SrCrO4
Bandgap: 2.44 eV

Ba2ZrTiO6
Bandgap: 3.3 eV

Sr2V2O7
Bandgap: 2.97 eV

Bi2YO4Cl
Bandgap: 2.5 eV